{"formula": "MoO3 (Pnma)", "source": "lab-measured", "unit cell": "a = 13.825 Å, b = 3.694 Å, c = 3.954 Å, 12.62 Å³ per atom"}
{"formula": "Si (Fd-3m)", "source": "lab-measured", "unit cell": "a = 5.431 Å, 20.02 Å³ per atom"}
{"formula": "K2SrCuN6O12 (Fmmm)", "source": "lab-measured", "unit cell": "a = 10.43 Å, b = 10.462 Å, c = 10.937 Å, 13.56 Å³ per atom"}
{"formula": "NdRhO3 (Pnma, 294 K)", "source": "lab-measured", "unit cell": "a = 5.752 Å, b = 7.77 Å, c = 5.376 Å, 12.01 Å³ per atom"}
{"formula": "La5Ti4O15 (P-3c1, 293 K)", "source": "lab-measured", "unit cell": "a = 5.575 Å, c = 21.994 Å, 12.33 Å³ per atom"}
{"formula": "BaEr2ZnO5 (Pnma)", "source": "lab-measured", "unit cell": "a = 12.298 Å, b = 5.694 Å, c = 7.045 Å, 13.70 Å³ per atom"}
{"formula": "CrVO4 (Cmcm)", "source": "lab-measured", "unit cell": "a = 5.589 Å, b = 8.252 Å, c = 5.993 Å"}
{"formula": "C7H6BFO2 (P-1, 298 K)", "source": "lab-measured", "unit cell": "10.27 Å³ per atom"}
{"formula": "HoAlGe (Cmcm, powder, 295 K)", "source": "lab-measured", "unit cell": "a = 4.025 Å, b = 10.335 Å, c = 5.719 Å"}
{"formula": "Eu0.851Ba0.149O (Fm-3m, rock salt)", "source": "lab-measured", "unit cell": "a = 5.203 Å"}
{"formula": "EuBPt4 (P6/mmm, 293 K)", "source": "lab-measured", "unit cell": "a = 5.617 Å, c = 7.44 Å, 16.94 Å³ per atom"}
{"formula": "MnC2ON9H3 (P21/c, 293 K)", "source": "lab-measured", "unit cell": "10.28 Å³ per atom"}
{"formula": "Cd2As3I (C2/c)", "source": "lab-measured", "unit cell": "26.35 Å³ per atom"}
{"formula": "La3F2Se2NbO4 (Pnma, orthorhombic La3F2Se2NbO4 type, Pnma setting)", "source": "lab-measured", "unit cell": "a = 11.29 Å, b = 4.001 Å, c = 18.062 Å"}
{"formula": "Mg0.8Al0.1Li0.1B2 (P6/mmm, hexagonal AlB2-type (C32))", "source": "lab-measured", "unit cell": "a = 3.08 Å, c = 3.474 Å"}
{"formula": "Sr2PbO4 (Pbam, orthorhombic Pbam)", "source": "lab-measured", "unit cell": "a = 6.159 Å, b = 10.078 Å, c = 3.502 Å"}